| Material | $E_g$ (eV) |
|---|---|
| Li2La2Ti3O10 | 3.64 |
| Li2SnTeO6 | 4.0 |